With a band gap of about 0.1 eV, ErNi0.96Sb is a narrow-gap material.

PdSbTe is metallic, so its band gap is 0 eV.